Experiment gives BaMnO3 (P63cm, at 10 K, by Raman scattering, on a polycrystal) a highest zone-centre phonon of 661 cm⁻¹. Experiment gives Sb2Te3 (R-3m, film, layered quintuple-block (tetradymite-type), 300 K) a highest zone-centre phonon of 167 cm⁻¹. Experiments find that SrMoO4 (I41/a, powder) has a highest zone-centre phonon of 886 cm⁻¹. Experiment gives Ge0.902Sn0.098 (Fd-3m, diamond-type random alloy, 300 K) a highest zone-centre phonon of 292 cm⁻¹. Experiment gives GeBi2Te4 (R-3m, 4 K) a highest zone-centre phonon of 160 cm⁻¹. Experiments find that CaB6 (Pm-3m, powder) has a highest zone-centre phonon of 1280 cm⁻¹. Experiments find that KN3 (I4/mcm) has a highest zone-centre phonon of 2000 cm⁻¹. Experiment gives KMnO4 (Pnma) a highest zone-centre phonon of 918 cm⁻¹. Experiment gives Tm2Mn2O7 (Fd-3m, powder) a highest zone-centre phonon of 597 cm⁻¹. Experiment gives YF3 (Pnma, 295 K) a highest zone-centre phonon of 514 cm⁻¹. Experiment gives Cs2NaFeCl6 (Fm-3m, 110 K) a highest zone-centre phonon of 300 cm⁻¹. Experiments find that LaSb3O9 (Cmcm, powder) has a highest zone-centre phonon of 860 cm⁻¹. Experiment gives Fe2O3 (Ia-3, powder) a highest zone-centre phonon of 635 cm⁻¹. Experiments find that Ba3Sr(MoO4)4 (I41/a) has a highest zone-centre phonon of 892 cm⁻¹. Experiments find that Bi2Se3 (R-3m) has a highest zone-centre phonon of 174 cm⁻¹. Experiments find that MgScAlO4 (R-3m) has a highest zone-centre phonon of 840 cm⁻¹.